[measured] Al(HO)3 (P212121): unit cell = b = 5.14 Å
[measured] Mn2GaC (P63/mmc, film, 150 nm, 300 K): unit cell = c = 12.56 Å
[measured] KCN (Pmmn, powder, 45 K): unit cell = c = 5.246 Å
[measured] LiH4C3O5S (P-1, 295 K): unit cell = 10.08 Å³ per atom
[measured] ZrGa3 (I4/mmm): unit cell = a = 3.971 Å, c = 8.729 Å, 17.21 Å³ per atom
[measured] C10H9 (P21/c, 293 K): unit cell = 9.66 Å³ per atom
[measured] BaCo2As2 (I4/mmm, 295 K): unit cell = a = 3.952 Å, c = 12.646 Å
[measured] I (Cmce, 293 K): unit cell = a = 7.258 Å, b = 4.783 Å, c = 9.824 Å
[measured] Cs3P7Pb2O21 (P-1): unit cell = 16.29 Å³ per atom
[measured] Cs3GaAs2 (P21/c): unit cell = 40.30 Å³ per atom
[measured] BaSO4 (Pnma, powder): unit cell = b = 5.454 Å
[measured] Bi2Te3 (R-3m): unit cell = a = 4.395 Å
[measured] PaCl5 (C2/c): unit cell = a = 7.97 Å, b = 11.35 Å, c = 8.36 Å
[measured] Sr2LiReN4 (P21/m): unit cell = a = 6.146 Å, c = 6.897 Å
[measured] Sr5Ge3 (I4/mcm, 298 K): unit cell = a = 8.134 Å, c = 15.771 Å, 32.61 Å³ per atom
[measured] BiFe0.95Ni0.05O3 (R3c): unit cell = a = 5.575 Å, c = 13.882 Å
[measured] SrV3O7 (Pmmn, 150 K): unit cell = a = 5.291 Å, b = 10.544 Å, c = 5.276 Å, 13.38 Å³ per atom
[measured] CuH5C2IN (C2/c, 293 K): unit cell = 12.18 Å³ per atom
[measured] Mo2H10C3Cl4O5 (P212121, 100 K): unit cell = a = 9.39 Å, b = 11.42 Å, c = 12.617 Å, 14.09 Å³ per atom
[measured] C7H5N2O (P-1, 294 K): unit cell = 10.11 Å³ per atom
[measured] Ti0.967Co0.033 (P6/mmm): unit cell = a = 4.622 Å, c = 2.833 Å
[measured] Na4Nb9P6O39 (P21212): unit cell = a = 14.386 Å, b = 19.805 Å, c = 5.396 Å, 13.25 Å³ per atom
[measured] K3TmSi2O7 (P63/mcm): unit cell = a = 9.802 Å, c = 14.286 Å, 15.24 Å³ per atom
[measured] SrGe3Pt (I4mm, powder): unit cell = a = 4.486 Å, c = 10.136 Å
[measured] Cs4CoWC8N8Cl3 (P21/c, 93 K): unit cell = 21.32 Å³ per atom
[measured] UGa5Ni (P4/mmm): unit cell = a = 4.231 Å, c = 6.774 Å, 17.32 Å³ per atom
[measured] Sr2CeIrO6 (P21/c, powder, 4 K): unit cell = a = 5.824 Å, b = 5.84 Å
[measured] Zr2Ag (I4/mmm): unit cell = a = 3.246 Å, c = 12.004 Å, 21.08 Å³ per atom
[measured] Ba0.6Eu0.4TiO3 (Pm-3m, 95% dense, 295 K): unit cell = a = 3.963 Å
[measured] MgP2H12O12 (P-1, 300 K): unit cell = 8.97 Å³ per atom
[measured] Mg4Ta2O9 (P-3c1): unit cell = a = 5.161 Å, c = 14.043 Å
[measured] CoTeO4 (P21/c, dirutile-type monoclinic, P21/c setting, 298 K): unit cell = a = 5.564 Å, c = 5.542 Å